Consider AgYSiS₄, which has a forbidden gap of 3.18 eV.

B₄Ru₄Y is a metal, with no forbidden gap.

Ir₂Y₃ has no forbidden gap: it is a metal.

Os₂Y has no forbidden gap: it is a metal.

Y₄Si₃S₁₂ possesses a forbidden gap of about 2.5 eV.

Y0.667Cu3Ti4O12 is known to have a forbidden gap of 1.8 eV.

Fe₃Si₅Y₂ is a metallic conductor, and has no forbidden gap.

For xenon (Xe), E_g = 9.3 eV.

Ba1.25Sr0.75ZnWO6 is known to have a forbidden gap of 3.34 eV.

For CuBi(WO₄)₂, the forbidden gap is around 1.8 eV.